Band gap
- CrAs: 0 eV
- AsI₃: 2.08 eV
- KSnAs: 0.65 eV
- UAs₂: 0 eV
- CaPd₂As₂: 0 eV
- AsI₃(S₈)₃: 2.31 eV